Some typical values of the band gap are 3.1 eV for SrCuSF, 1.65 eV for Ba3In2O5Cu2S1.5Se0.5, 2.06 eV for Na8Sn2(Ge2S6)2, 1.2 eV for RuAsS, 3.06 eV for Sr2SnS3F2, 4.6 eV for Gd2SO2, 2.88 eV for SrTb2S4, 3.63 eV for Ba3S(GeOS3), 4.4 eV for CaS and 1.88 eV for BaHf0.331Zr0.669S3.